How wide is the band gap in silver gallium telluride (AgGaTe2)? It's 1.32 eV. Si2Sb2Te5 exhibits a band gap of 0.62 eV. Take the band gap of cesium bismuth telluride (CsBi4Te6) to be approximately 0.1 eV. With a band gap of 0.15 eV, bismuth(III) telluride is a narrow-gap material. Sc6NiTe2 is a metallic conductor, and has no band gap. Take the band gap of lanthanum orthotellurate (La2TeO6) to be 4.3 eV. Consider cesium hexaiodotellurate, which has a band gap of about 1.5 eV. Another example is iron ditelluride, with a band gap of 0.92 eV. Cd0.9482Zn0.0518Te has a 1.54 eV band gap. NdCuTeO (E_g = 2.26 eV) is a semiconductor.